Laboratory data

Measurements on SrIr2 (Fd-3m, ceramic, cubic Laves phase C15 (MgCu2 type), calorimetric) yield a Debye temperature of 214 K.